Table 5. Bandgap of some solids
Material	$E_g$ (eV)
Cs2CdGe3Se8	2.49
CsCdYSe3	2.54
AgCdAsS3	2.2
Zn0.11Cd0.89Se	1.82